zinc orthosilicate (Zn2SiO4)
Gap: 5.4 eV

Zn0.51Mn0.49Ga2Se4
Gap: 2.38 eV

Zn2Mo3O8
Gap: 1.9 eV

CaMg1.42Zn0.58N2
Gap: 2.8 eV

zinc silicon diarsenide (ZnSiAs2)
Gap: 1.7 eV

ZnBaOS
Gap: 3.9 eV